In the laboratory, Na3Li3Al2F12 (Ia-3d) shows a unit cell of a = 12.122 Å, 11.13 Å³ per atom.
In the laboratory, CeSiI (P-3m1, powder, trigonal layered, 20 K) shows a unit cell of a = 4.17 Å, c = 11.658 Å.
According to lab measurements, C10H9BrCuNS (P-1, 293 K) has a unit cell of 11.97 Å³ per atom.
According to lab measurements, In (I4/mmm) has a unit cell of c = 4.951 Å.
In the laboratory, As2Ru (Pnnm) shows a unit cell of a = 5.428 Å, b = 6.183 Å, c = 2.969 Å, 16.61 Å³ per atom.
In the laboratory, Mg3Fe2Si3O12 (Ia-3d) shows a unit cell of a = 11.476 Å, 9.45 Å³ per atom.
In the laboratory, Ti2Al5Cu (Pm-3m) shows a unit cell of a = 3.939 Å.
In the laboratory, As3Pb5ClO9 (P63/m) shows a unit cell of a = 6.06 Å, c = 23.69 Å, 20.93 Å³ per atom.
In the laboratory, BiI3 (R-3, powder, rhombohedral layered, hexagonal setting, 300 K) shows a unit cell of a = 7.526 Å, c = 20.731 Å.
According to lab measurements, C14H8Hg2I4S6 (P-1, 100 K) has a unit cell of a = 7.863 Å, b = 8.193 Å, c = 10.465 Å.
According to lab measurements, YCu2Bi2Se2O4 (I4/mmm) has a unit cell of a = 3.865 Å, c = 24.428 Å, 16.58 Å³ per atom.
In the laboratory, Sr2Ti2As2OF2 (I4/mmm) shows a unit cell of c = 19.42 Å.